Another example is BaZr0.84Fe0.16O3, with a bandgap of approximately 3.0 eV. For CdFe₂O₄, E_g = 2.3 eV. How wide is the bandgap in YbFeO₃? It's around 2.1 eV. The bandgap is 2.2 eV in Fe₂TiO₅, against 0.66 eV in Fe₂SiSe₄. Take the bandgap of K₂Fe₄O₇ to be 1.44 eV.